ThSeO is known to have a band gap of around 1.65 eV.

The conduction band of Ca₂Ge₇O₁₆ lies approximately 5.5 eV above its valence band.

The band gap in Fe₂O₃ amounts to 2.2 eV.

It takes 1.82 eV to lift an electron across the band gap of Bi₄O₇.

GdMnO₃ exhibits a band gap of about 1.2 eV.

TaO₂F is a wide-gap material. Its band gap is about 4.1 eV.

The band gap is 3.5 eV in CsZn0.25W1.75O6, against 0.22 eV in SrPd₃O₄.

NaRhO₂ has a 1.8 eV band gap.

For SnO₂, Eg = 3.6 eV.